According to lab measurements, Bi1.988Ca0.012Se3 (R-3m, onset of interband absorption in infrared transmittance, 295 K) has an optical gap of 0.1 eV.
In the laboratory, Cs3Cu2I5 (Pnma, as the lowest-energy peak, at 10 K, by photoluminescence excitation spectroscopy, on a single crystal) shows an optical gap of 4.2 eV.
According to lab measurements, Ag2S (P21/c, assuming direct transitions, at an unstated temperature, from a Tauc plot of absorption, on a cold-rolled foil) has an optical gap of 0.9 eV.
According to lab measurements, Cs3Bi2Br9 (P-3m1, powder, trigonal layered perovskite derivative, UV-vis diffuse reflectance) has an optical gap of 2.5 eV.
According to lab measurements, Nb2SnO6 (C2/c, roughly, with about 2.45 eV in most powders from a flux, at an unstated temperature, by diffuse reflectance) has an optical gap of 2.3 eV.
According to lab measurements, Mo0.91W0.09Te2 (P63/mmc, nanostructure, 1 layer, room-temperature reflection contrast) has an optical gap of 1.1 eV.